Bandgap
- Lu0.5Ho0.5VO4: 3.68 eV
- HoB12: 0 eV